Li2ZnSnSe4 is a semiconductor with a band gap of 2.0 eV.

The band gap of Li3Ge3Se6 (2.08 eV) is narrower than that of LiBO2 (7.56 eV).

Consider LiBaF3, which has a band gap of 9.8 eV.

LiB3O5 exhibits a band gap of about 7.78 eV.

Consider Li2CdSnSe4, which has a band gap of 2.2 eV.

Li0.5Ag0.5GaSe2 has a 2.2 eV band gap.

E_g(LiTa3(Bi2O7)2) = 3.5 eV.

The band gap of LiVCuO4 (2.15 eV) is narrower than that of Li5GaSe4 (3.2 eV).